Bi2Te1.6S1.4 is a narrow-gap material with a bandgap of around 0.2 eV.

Cd(LuS2)2 is known to have a bandgap of 2.5 eV.